For HfS1.2Se0.8, Eg = 1.66 eV.

Dialuminum triselenide (Eg = 3.1 eV) is a wide-gap material.

Gd4O4Se3 has a 1.46 eV band gap.

Ga2Se3 (sphalerite) is a semiconductor whose band gap is about 1.98 eV.

How wide is the band gap in LaBiSSeO? It's 0.5 eV.

What is the band gap of La4Se3O4? It is 1.89 eV.

The band gap of thallium monoselenide (TlSe) (0.74 eV) is narrower than that of Ba2GaSe4 (1.63 eV).

Pb0.94Sn0.06Se0.94Te0.06 exhibits a band gap of 0.16 eV.

For LaS1.86Se0.14, Eg = 2.5 eV.